CeMo₂Si₂C is a metal, with no energy gap. Nb₂AlC is a metallic conductor, and has no energy gap. PuB₂C has no energy gap: it is a metal. ErNi₂B₂C is a metal (E_g = 0 eV).